Experimental results

- Al(FeB)2 (Cmmm): Slope of the ferromagnetic Curie temperature with hydrostatic pressure (not biaxial strain), 0 to 2.24 GPa; negative means compression lowers Tc, here from 275 K to 255 K: value (lab-measured) -8.9 K/GPa
- La4Ni3O8 (I4/mmm, polycrystal): Rate at which the temperature of the structural and metal-insulator transition of La4Ni3O8 (105 K at ambient pressure; a jumps and c drops on cooling; assigned by the authors to a spin-state change) falls under hydrostatic pressure, linear up to 2 GPa; a positive number means a decrease with pressure: value (lab-measured) 17.2 K/GPa